Laboratory data

Co23B6 (Fm-3m, powder, 6 K): Ordered moment at 6 K on the 8c metal site (the site Mn prefers; about 80% Mn and 20% Co, averaged over both) in Co23B6 with about 3 of the 23 Co atoms replaced by Mn; positive means parallel to the net magnetization | measured | value 2.22 muB
La(MnGe)2 (I4/mmm, powder, 28 K): Total ordered moment per Mn atom in the conical ground state of LaMn2Ge2 (ferromagnetic along c, antiferromagnetic spiral within the Mn planes), at 28 K | measured | value 3.13 muB
NiCO3 (R-3c, powder): Net weak ferromagnetic moment per Ni atom at low temperature, perpendicular to c, from canting of the antiferromagnetic order in which Ni planes alternate in sign | measured | value 0.372 muB
Mn3Sn (P63/mmc, 5 K): Largest ordered moment per Mn atom in the incommensurate amplitude-modulated conical antiferromagnetic state at 5 K, where the moments range from 2.32 to 3.45 muB | measured | value 3.45 muB
CrTe (P63/mmc, 25 K): Spin moment per Cr atom in ferromagnetic CrTe (Cr spins parallel) at 25 K, from XMCD sum rules, uncertainty 0.2 muB | measured | value 2.49 muB
CrAs (Pnma, powder, 4 K): Ordered Cr moment in helimagnetic CrAs compressed by 0.4 GPa of hydrostatic pressure (not biaxial strain), at 4 K; 1.724 muB at ambient pressure | measured | value 1.71 muB
Mn3Pt (Pm-3m, powder, 77 K): Ordered moment per Mn atom in the triangular (120°) antiferromagnetic state at 77 K (±0.3 muB) | measured | value 3 muB
Fe3N (P6322, 4.2 K): Ordered moment per Fe atom in ferromagnetic ε-Fe3N at 4.2 K, from neutron diffraction (moments parallel, perpendicular to the c axis) | measured | value 2.2 muB
MnGe (P213, powder): Low-temperature ordered Mn moment in the low-spin state above about 6 GPa (down from up to 1.8 muB in the high-spin state at lower pressure) | measured | value 0.7 muB
SrCu2O3 (Cmmm): Average ordered antiferromagnetic moment per Cu atom (a-axis component, the dominant one) on Cu sites midway between Zn atoms, induced by replacing 1% of Cu with Zn; undoped SrCu2O3 is a non-magnetic spin singlet | measured | value 0.037 muB
Na3Co2SbO6 (C2/m, powder): Ordered moment per Co in the antiferromagnetic state at 1.5 K, from a zigzag model with k = (1/2, 1/2, 0) fitted to powder data | measured | value 1.79 muB
Fe3Pt (Pm-3m): Average magnetic moment per atom (a quarter of that per Fe3Pt formula) in ferromagnetic (all spins parallel) L12-ordered Fe3Pt | measured | value 2.15 muB
Co3(SnS)2 (R-3m): Magnitude of the effective magnetic moment of the primary bound state at a single sulfur vacancy on the S-terminated (0001) surface, from its Zeeman shift (75 micro-eV per tesla to higher energy for either sign of a field along c, up to 6 T). The moment is antiparallel to the field and mainly orbital; it is not the change in the crystal's total moment | measured | value 1.35 muB
CeB6 (Pm-3m, powder, 1.4 K): Antiferromagnetically ordered moment per rare-earth site (average over Ce and Nd) at about 1.4 K in Ce0.6Nd0.4B6, with 40% of Ce replaced by Nd, as the vector sum of the incommensurate and (0,0,1/2) components | measured | value 1.15 muB
BaYCo2O5 (P4/mmm, powder, 25 K): Ordered moment on the Co3+ site at 25 K in the G-type antiferromagnetic state, where Co2+/Co3+ charge order (below 220 K) has split the Co into two sites and distorted the cell to Pmma | measured | value 2.7 muB
Mn2AlB2 (Cmmm, powder, 8 K): Antiferromagnetic component (along b) of the canted ordered moment at 8 K, mean per Mn/Fe atom, with 81% of the Mn replaced by Fe | measured | value 0.24 muB
InSb (F-43m, film, 10 K): Saturation magnetic moment per Fe atom at 10 K in InSb with 16% of the In replaced by Fe | measured | value 3.39 muB
Ti2O3 (R-3c): Local moment gS (about 1.4 muB, not the sqrt(S(S+1)) form) per V substituted for Ti, i.e. per Ti-V dimer, in metallic (Ti1-xVx)2O3. One approximate value for the doping series, from Curie-Weiss fits; the nearly saturated magnetization at 2 K and 14 T for x = 0.04 and 0.10 is reported to agree with it | measured | value 1.4 muB
FePd (P4/mmm, powder): Moment induced on one Pd atom, parallel to the Fe moments, in ferromagnetic L1_0 FePd, from neutron diffraction | measured | value 0.3 muB
Sr(FeAs)2 (I4/mmm): Ordered antiferromagnetic moment per Fe in the low-temperature orthorhombic state of Sr1-xCaxFe2As2, unchanged within error as Ca replaces Sr over the whole range of x | measured | value 0.9 muB
LaMnO3 (Pnma, powder, 5 K): Ferromagnetic ordered moment per transition-metal site, averaged over Mn and Ni, at 5 K with 25% of Mn replaced by Ni | measured | value 2.76 muB
Mn3Pt (Pm-3m, powder, 380 K): Ordered Mn moment in the high-temperature collinear antiferromagnetic state (doubled magnetic cell), measured at 380 K (±0.3 muB) | measured | value 2.4 muB
MnCo2Ge (Fm-3m, polycrystal, 110 K): Spin moment of a Ti atom in Co2MnGe with Ti in place of 50% of the Mn, at 110 K (negative means antiparallel to the Co and Mn moments; uncertainty 0.05 muB) | measured | value -0.05 muB
Fe3Pt (Pm-3m): Magnetic moment induced on one Pt atom in ferromagnetic L12-ordered Fe3Pt (positive means parallel to the Fe moments) | measured | value 0.5 muB
CrSb (P63/mmc, 1.5 K): Ordered moment of one Cr atom at 1.5 K in the A-type antiferromagnetic state (spins along c, alternating in sign from one Cr plane to the next); uncertainty 0.13 muB | measured | value 2.48 muB
Fe3Si (Fm-3m, 295 K): Ordered moment of a Mn atom on the B site (8 Fe neighbours) of Fe3-xMnxSi with x = 0.55, at room temperature, parallel to the Fe moments | measured | value 1.42 muB
LaMnO3 (R-3c, powder): Ordered moment per Mn atom in the low-temperature ferromagnetic (spins parallel) state of fully oxidised rhombohedral La0.96MnO3.05, mean Mn valence about 3.2 | measured | value 3.9 muB
CoTa2O6 (P42/mnm, powder, 5 K): average ordered moment per Co atom in the sine-modulated antiferromagnetic state at 5 K, just below the Néel temperature of 6.2 K | measured | value 2.3 muB
YVO3 (Pnma): Total ordered V moment in the C-type antiferromagnetic monoclinic P21/c (P21/a) phase, above its 77 K transition from Pnma (not a low-temperature saturation value): lower end of the reported range of 1.05 to 1.11 muB | measured | value 1.05 muB
Na2Mn3Cl8 (R-3m, powder, 0.3 K): Ordered moment per Mn atom at 0.3 K in the incommensurate antiferromagnetic ground state, refined as a cycloid with spins in the ab plane and q = (0.328, 0.212, 3/2) | measured | value 4.77 muB
CoPt (P4/mmm): Ordered moment on each Co atom in ferromagnetic L1_0 CoPt (Co spins parallel); the lower of two quoted experimental values | measured | value 1.6 muB
FeCo2Si (Fm-3m): Size of the local moment of an Fe atom on a Co (8c) site in Co2FeSi with 20% of the Co replaced by Fe, estimated from its room-temperature Mössbauer hyperfine field at 12.5 T per Bohr magneton (Fe on its own site has 2.66 in the same sample) | measured | value 1.57 muB